Table 3. Band gap of some solids
Material	E_g (eV)
SrPtGe3	0
U2Pt2In	0
CeInPt4	0
GePt	0
La3Pt4	0
PtTl2	0